## As2S3 (P21/c, nanostructure, 9.8 nm, optical absorption edge)
Lab-measured results
band gap: 2.5 eV

## CsPbBr1.5Cl1.5 (Pnma)
Lab-measured results
band gap: 2.72 eV

## Zn(InS2)2 (Fd-3m, powder, UV-vis absorption edge)
Lab-measured results
band gap: 2.0 eV

## Ga3Te2Se (C2/m, room-temperature photoluminescence)
Lab-measured results
band gap: 1.78 eV

## Sr2Sb2S3O2 (P21/c, powder, diffuse reflectance)
Lab-measured results
band gap: 2.44 eV

## BiSBr (Pnma, nanostructure, orthorhombic, diffuse reflectance)
Lab-measured results
band gap: 1.79 eV

## Ag2CdSiS4 (Pmn21, powder, diffuse reflectance)
Lab-measured results
band gap: 2.56 eV

## Er3GaS6 (Cmc21, powder, optical absorption edge)
Lab-measured results
band gap: 3.08 eV

## ZnGeAs2 (I-42d)
Lab-measured results
band gap: 1.15 eV

## Ga2O3 (C2/m, film, beta, monoclinic, optical transmittance)
Lab-measured results
band gap: 4.89 eV

## CsCl (Pm-3m)
Lab-measured results
band gap: 8.3 eV

## CuAlSe2 (I-42d, 295 K)
Lab-measured results
band gap: 2.67 eV

## BaZr0.5Sn0.5O3 (Pm-3m, UV-vis diffuse reflectance at room temperature)
Lab-measured results
band gap: 4.2 eV

## TiO2 (P42/mnm, nanostructure, UV-visible absorption)
Lab-measured results
band gap: 3.14 eV

## BiS2 (C2/m, powder, monoclinic high-pressure phase, UV-Vis-NIR spectroscopy)
Lab-measured results
band gap: 1.1 eV

## KLaGeS4 (P21)
Lab-measured results
band gap: 3.34 eV

## Pb2.8SBr1.8I1.9 (P21/m, monoclinic Pb3SBrI3 type, diffuse reflectance)
Lab-measured results
band gap: 2.29 eV

## MgTe (F-43m)
Lab-measured results
band gap: 3.6 eV

## Ge(BiTe2)2 (R-3m)
Lab-measured results
band gap: 0.2 eV

## Hg4BiS2Cl5 (P21, powder, diffuse reflectance)
Lab-measured results
band gap: 2.52 eV

## MnSe (Fm-3m, film, rock salt, optical transmission)
Lab-measured results
band gap: 2.6 eV

## AgGa0.5In0.5Te2 (I-42d, film, optical absorption edge, 295 K)
Lab-measured results
band gap: 1.12 eV

## Zn0.994Bi0.006O (P63mc, film, optical transmittance and reflectance)
Lab-measured results
band gap: 3.28 eV

## ZnP2 (P41212, 293 K)
Lab-measured results
band gap: 2.18 eV